The bandgap is 1.49 eV for GeS0.79Se0.21, 1.31 eV for Cu2.09Zn1.06Ge0.95Se4, 1.3 eV for Mo₄Ru₂Se₈, 0.7 eV for chromium antimony triselenide, 2.08 eV for Cs₂Ga₂Se₅ and 1.33 eV for CuBiSeCl₂.